The band gap is 1.2 eV for RuSb2Te, 4.2 eV for Ba2ScSbO6, 1.72 eV for AgSbS2, 0.5 eV for Ca5Al2Sb6, 0 eV for EuRu4Sb12 and 1.7 eV for Sb2S3.